| compound | unit cell, measured |
|---|---|
| YbFe2Zn18.6Cd1.4 (Fd-3m, cubic CeCr2Al20-type, 300 K) | a = 14.109 Å |
| C12H16CdN2O8 (C2/m, 293 K) | 9.86 Å³ per atom |
| K2CuS2O14 (P21/c) | 17.30 Å³ per atom |
| Na3BO3 (P21/c) | 12.18 Å³ per atom |